| composition | value [nm], measured |
|---|---|
| C (Fd-3m, powder, 300 K): Wavelength of the sub-gap zero-phonon luminescence line that Ge doping introduces in diamond, at 300 K. It is an internal transition of the Ge-vacancy complex, not of plain substitutional Ge, and not the band gap | 602.5 |
| NbSe2 (P63/mmc, 295 K): Pd-Se bond length at room temperature in 2H-Pd0.17NbSe2, where Pd is intercalated in octahedral sites between the layers (17% occupied) and does not replace Nb | 0.25051 |
| VPt (Pmma): Lattice constant a of VPt after the change from orthorhombic Pmma (B19) to the metastable tetragonal form (CuAu type, P4/mmm), in the four-atom face-centred cell; the stable Pmma form has a = 0.442, b = 0.269, c = 0.476 nm | 0.381 |
| C (R-3m, powder, along c): Interlayer spacing d002 of graphite with 1.67 at.% substitutional boron (ideal pure graphite 0.3354 nm; the less well graphitised undoped control 0.33654 nm) | 0.33545 |